Reported measurements

CeRhIn5 (P4/mmm, tetragonal HoCoGa5 type, 300 K) | lab-measured | elastic constant C44 43 GPa
MgCO3 (R-3c) | lab-measured | elastic constant C44 55 GPa